Li2TeS3
Band gap: 1.95 eV

silver thioantimonite
Band gap: 1.8 eV

Mn2Ga2S5
Band gap: 1.58 eV

bismuth sulphide (Bi2S3)
Band gap: 1.3 eV

Mn0.5Cd0.5S
Band gap: 2.24 eV

GeS0.79Se0.21
Band gap: 1.49 eV

InCuSeS
Band gap: 1.2 eV

rhodium(III) sulfide (Rh2S3)
Band gap: 0.8 eV

TmMo6S8
Band gap: 0 eV

NaInS1.5Se0.5
Band gap: 2.89 eV